Na2CaV4O12 is a semiconductor with a bandgap of 2.92 eV. NaCu2O2 is a semiconductor with a bandgap of 2.25 eV. It takes 3.6 eV to lift an electron across the bandgap of NaSbO3. The accepted value for the bandgap of Na0.75Cu0.25In5S8 is around 1.85 eV.